Consider TaIrSn, which has a band gap of around 2.4 eV. For barium yttrium tantalate, E_g = 4.6 eV. Copper tantalum nitride (CuTaN2) is characterized by a band gap of 1.5 eV. SrTa2O6 (orthorhombic) (E_g = 4.4 eV) is a wide-gap material. K2SrTa2O7 (E_g = 3.8 eV) is a wide-gap material. TaReSi has a band gap of 0 eV. It is a metal.